Reported measurements

Experiment gives NbF5 (C2/m) a melting point of 353 K.
Experiment gives Sr2Sn (Pnma) a melting point of 1568 K.
Experiment gives W (Im-3m) a melting point of 3695 K.
Experiment gives YbPS4 (I41/acd) a melting point of 1305 K.
Experiment gives CsPbCl3 (Pm-3m) a melting point of 884 K.
Experiment gives CsCu2I3 (Cmcm) a melting point of 656 K.
Experiments find that C40H42 (P-1, powder) has a melting point of 453 K.
Experiments find that LiSn (P2/m) has a melting point of 758 K.
Experiment gives Cs2TeI6 (Fm-3m) a melting point of 832 K.
Experiment gives Sr2AlTaO6 (Fm-3m) a melting point of 2253 K.
Experiments find that Sc2SiO5 (C2/c) has a melting point of 2160 K.
Experiment gives CaTiO3 (Pm-3m) a melting point of 2243 K.
Experiment gives AgI (Im-3m) a melting point of 830 K.
Experiments find that ZnWO4 (P2/c) has a melting point of 1489 K.
Experiments find that SrP2 (P21/c) has a melting point of 1123 K.
Experiments find that Tb2Ti2O7 (Fd-3m, roughly) has a melting point of 2130 K.